In0.93Ga0.07As and Ag0.5Ga0.5Ge0.5Se2 have bandgaps of 0.48 and 1.86 eV, respectively.